Table 2. Band-gap energy of some solids
Material	E_g (eV)
Co2MnGe	0
CoU6	0
dicobalt silicide (Co2Si)	0
TiCo	0
cobaltous iodate	3.7
cobalt tantalate	3.22